TmTe is a narrow-gap material with a bandgap of 0.3 eV.

What is the bandgap of TmCrO₃? It is about 3.29 eV.

Tm is a metal (E_g = 0 eV).

CeTmS₃ is characterized by a bandgap of 1.3 eV.

With a bandgap of 2.4 eV, CdTm₂S₄ is a semiconductor.

Tm(FeGe)₂ has a bandgap of 0 eV. It is a metal.

SrTmCuS₃ is a semiconductor with a bandgap of 2.57 eV.

How wide is the bandgap in Tm₂S₃? It's 2.43 eV.

For InTl, the bandgap is zero.

Tl0.9In0.9Sn0.1Se2 is a semiconductor with a bandgap of around 1.66 eV.